ZrSSe is characterized by a forbidden gap of 1.46 eV. NbAgSe2O7 is known to have a forbidden gap of 3.12 eV. Consider Ho4O4Se3, which has a forbidden gap of around 1.34 eV. BaFe1.79Se3 has a forbidden gap of approximately 0.3 eV.